Samarium sesquitelluride exhibits a band gap of about 0.7 eV. For titanium(IV) telluride, the band gap is zero. Eg(FeSb2Te) = 0.27 eV. CoGeTe possesses a band gap of about 0.6 eV. Pt3Te4 is metallic, so its band gap is 0 eV. It takes 1.8 eV to lift an electron across the band gap of GaTe0.65Se0.35. Lithium gallium telluride (LiGaTe2)'s band gap is around 2.31 eV. The accepted value for the band gap of PbIn6Te10 is 1.08 eV. The band gap of Bi2TeO5 (3.21 eV) is narrower than that of Ba2ZnTeO6 (3.52 eV).